{"formula": "Ho2Ir2O7 (Fd-3m, powder, pyrochlore, 300 K)", "source": "lab-measured", "bulk modulus [GPa]": 202.6}
{"formula": "Sc3C4 (P4/mnc)", "source": "lab-measured", "bulk modulus [GPa]": 144}
{"formula": "MgSiO3 (Pnma, powder, orthorhombic perovskite, 300 K)", "source": "lab-measured", "bulk modulus [GPa]": 259.5}
{"formula": "Ca2TiSiO6 (Fm-3m)", "source": "lab-measured", "bulk modulus [GPa]": 188}
{"formula": "CaMg(CO3)2 (R-3)", "source": "lab-measured", "bulk modulus [GPa]": 94.8}
{"formula": "Fe2.05Ti0.95O4 (Fd-3m)", "source": "lab-measured", "bulk modulus [GPa]": 121}
{"formula": "Ca2N (R-3m, powder)", "source": "lab-measured", "bulk modulus [GPa]": 45}
{"formula": "YOs4P12 (Im-3, powder)", "source": "lab-measured", "bulk modulus [GPa]": 189}